Cadmium chromium selenide has an energy gap of about 1.3 eV. What is the energy gap of KTbSe4? It is about 1.65 eV. For Eu4O4Se3, E_g = 1.26 eV. What is the energy gap of RbSmGeSe4? It is around 2.2 eV. AgTlSe2 has a 0.72 eV energy gap. Consider beryllium selenide (BeSe), which has an energy gap of 4.2 eV.